| Crystal | Gap (eV) |
|---|---|
| USn3 | 0 |
| UPt3 | 0 |